With a band gap of 2.3 eV, K₂Cu₂GeS₄ is a semiconductor. Hf₃Ge has a band gap of 0 eV. It is a metal. Going from Ge0.825Sn0.175 to Sr₁₈Ge₉O₅S₃₁, the band gap rises from 0.38 eV to 3.61 eV. The band gap in Zn0.9Ge0.9Ga0.2N2 amounts to 3.05 eV. With a band gap of around 3.2 eV, PGO is a wide-gap material. For Mg2Ge0.6Si0.4, the band gap is 0.75 eV. The accepted value for the band gap of Cs₄GeP₄S₁₂ is 3.1 eV. For CaMnGe₂O₆, E_g = 3.44 eV. Ag₂GeTe₃ is a narrow-gap material whose band gap is 0.25 eV.